CsNiCl3 ($E_g$ = 3.51 eV) is a wide-gap material.

YNiBC is a metal ($E_g$ = 0 eV).

YbNi2B2C is a metallic conductor, and has no band gap.

Consider Ba2NiWO6, which has a band gap of around 3.2 eV.